RbSc(SeO₃)₂
Forbidden gap: 4.9 eV

ScP
Forbidden gap: 1.1 eV

PdSc
Forbidden gap: 0 eV

Co₄Sc₅Si₁₀
Forbidden gap: 0 eV